For Cr₂GaC, the forbidden gap is zero.

With a forbidden gap of 2.41 eV, Cu0.59Ga0.575Ge0.42S2 is a semiconductor.

For ThGa₄Co, the forbidden gap is zero.

For Al0.4Ga0.6Sb, the forbidden gap is approximately 1.16 eV.

What is the forbidden gap of HgGa₂S₄? It is around 2.84 eV.

How wide is the forbidden gap in Zn0.9Mn0.1Ga2Se4? It's 2.34 eV.

Take the forbidden gap of Tl₂InGaTe₄ to be 0.88 eV.

With a forbidden gap of around 1.65 eV, CuGa0.95In0.05Se2 is a semiconductor.

The forbidden gap of Zn₃Ga₂Te₆ is 1.53 eV.

With a forbidden gap of about 1.46 eV, CuGa0.75In0.25Se2 is a semiconductor.